Band gap
- DyMo6S8: 0 eV
- InMo3Se3: 0 eV
- MoWS4: 1.4 eV
- LuMo6Se8: 0 eV
- VMoO5: 1.6 eV
- Mo: 0 eV
- Mo5Ge3: 0 eV
- MoC0.5B0.5: 0 eV
- MoC0.5: 0 eV
- MoB: 0 eV